KCuCe2S6 is a semiconductor whose bandgap is 1.8 eV. Cs2NaLa0.995Ce0.005Br6 is an insulator with a bandgap of 5.95 eV. Cerium monoantimonide (CeSb) is a metallic conductor, and has no bandgap. Cerium trialuminide is a metallic conductor, and has no bandgap. CeRh2 is a metal (E_g = 0 eV). CeRu2Ge2 is metallic, so its bandgap is 0 eV.